Table 4. Band gap of some solids
Material	E_g (eV)
U3Sb4Rh3	0
RhTh	0